When Fe4MnSiB2 (I4/mcm) is measured, the unit cell is a = 5.569 Å, c = 10.358 Å.